| Crystal | Energy gap (eV) |
|---|---|
| Ba2YInSe5 | 2.31 |
| Ba2DySbO6 | 4.52 |
| BaPb3 | 0 |
| BaLa2ZnO5 | 4.7 |
| Ba2In2O5 | 2.94 |
| BaTeO3 (P21/m) | 3.7 |